Ti2CuNi (Pmma) by measurement -> unit cell c = 4.55 Å